ErMo6Se8
Band-gap energy: 0 eV

Tl2Mo6Se6
Band-gap energy: 0 eV

MoNiP
Band-gap energy: 0 eV

MoO3
Band-gap energy: 3.0 eV

YMo6Se8
Band-gap energy: 0 eV

Mo0.5Ru0.5
Band-gap energy: 0 eV